Cs₂PtBr₆
Bandgap: 1.88 eV

CsCdBr₃
Bandgap: 4.1 eV